Some typical values of the band gap are 2.8 eV for silver niobate and 0.37 eV for triniobium octabromide.